The band gap is 1.87 eV for NaAsSe2, 1.51 eV for lithium zinc arsenide (LiZnAs), 0.23 eV for Cd3As1.32P0.68 and 1.6 eV for Pb9As4S15.